Band-gap energy
- NaYbS2: 2.7 eV
- sodium bromate: 4.85 eV